Band gap
- PbVO2(SeO3)F: 2.69 eV
- GeS0.39Se0.61: 1.33 eV